Table 2. Band gap of some solids
Material	$E_g$ (eV)
GeV4S8 (F-43m)	0.3
KSmGeSe4	2.2
GeSe2	2.5
ZrGeTe	0
Cu2ZnGeSe4	1.63
Cs2CdGe3Se8	2.49